Measured properties

[experimental] SnS (Pnma): Pressure coefficient dE/dP of the lowest direct gap of SnS (light polarized along the authors' in-plane b axis), under hydrostatic pressure rather than biaxial strain; negative means compression narrows the gap: value = -1.3 1e-4 eV/MPa